Experimental results

compound & method & unit cell \\
\hline
CoH16C6N6O12 (Pnnm, 293 K) & experiment & a = 6.434 Å, b = 17.72 Å, c = 6.537 Å, 9.09 Å³ per atom \\
NaC5O4N2H5 (P-1, 93 K) & experiment & 10.53 Å³ per atom \\
TeCF3 (P21/c) & experiment & 19.47 Å³ per atom \\
Cs2Co3N24 (P21/c) & experiment & 16.21 Å³ per atom \\